Pu3S4's bandgap is about 0.5 eV. ZnBaOS possesses a bandgap of 3.9 eV. Ba3Sc2Cu2S2O5 (Eg = 3.27 eV) is a wide-gap material. Consider As2S3, which has a bandgap of 2.5 eV.